Take the band gap of Ba₂InO₃F to be 4.28 eV. Consider AlF₃, which has a band gap of around 11.0 eV.